Values from experiment

composition, source, unit cell
"Ti2AlN (P63/mmc, powder)", experimental, "a = 2.989 Å, c = 13.614 Å"
"DyMo16O44 (R-3, 293 K)", experimental, "a = 10.766 Å, c = 27.396 Å, 15.03 Å³ per atom"
NaNO2 (Imm2), experimental, "a = 3.642 Å, b = 5.375 Å, c = 5.653 Å, 13.83 Å³ per atom"
"SmFe0.8Ru0.2AsO0.85F0.15 (P4/nmm, tetragonal ZrCuSiAs-type (1111), 300 K)", experimental, "a = 3.951 Å, c = 8.446 Å"
Hf0.981Y0.019O2 (P21/c), experimental, "a = 5.121 Å, b = 5.174 Å, c = 5.294 Å"
"Zr6FeSn2 (P-62m, polycrystal)", experimental, "a = 7.994 Å, c = 3.465 Å"
Cd2P6O17 (P21/c), experimental, 14.00 Å³ per atom
CsUNbO6 (P21/c), experimental, 18.50 Å³ per atom
ScAuSi (P-6m2), experimental, a = 4.212 Å
"PtC2O4N3H8Cl2 (P-1, 293 K)", experimental, 10.68 Å³ per atom
MgSiO3 (Pbca), experimental, "a = 5.203 Å, b = 18.211 Å, c = 8.81 Å, 10.43 Å³ per atom"
"Y3Os8B6 (Fmmm, 295 K)", experimental, "a = 5.479 Å, b = 9.514 Å, c = 17.697 Å"
Cr3Cu2SbS8 (Fd-3m), experimental, a = 10.01 Å
"GdMgPb (I4/mmm, powder, 295 K)", experimental, "a = 4.444 Å, c = 16.045 Å"
Yb2Ni12P7 (P-6), experimental, "a = 9.051 Å, c = 3.658 Å, 12.36 Å³ per atom"
NaGa3Te5 (R32), experimental, "a = 14.58 Å, c = 17.761 Å, 30.28 Å³ per atom"